Table 9. Band gap of some solids
Material	E_g (eV)
SmPt3Si	0
Ce2SiS5	2.34